Measured properties

Experiments find that FePO4 (P3121, at room temperature, by Mössbauer spectroscopy, on a powder, for Fe) has a quadrupole splitting of 0.631 mm/s.
Experiment gives Cu2FeSnS4 (I-42m, at 293 K, by Mössbauer spectroscopy, on a synthetic, zinc-free sample, for Fe) a quadrupole splitting of 2.86 mm/s.
Experiments find that FeHO2 (Cmc21, at 294 K, by Mössbauer spectroscopy, on a powder, for Fe) has a quadrupole splitting of 0.527 mm/s.
Experiment gives FeAsS (P21/c, of the main doublet, with 82% of the area, by Mössbauer spectroscopy, on a natural mineral, for Fe) a quadrupole splitting of 1.12 mm/s.
Experiment gives YNiSn (Pnma, at 78 K, by ¹¹⁹Sn Mössbauer spectroscopy, on a polycrystal, for Sn) a quadrupole splitting of 0.83 mm/s.
Experiment gives KFe2As2 (I4/mmm, at 296 K, by Mössbauer spectroscopy, on a mosaic of single crystals, for Fe) a quadrupole splitting of 0.113 mm/s.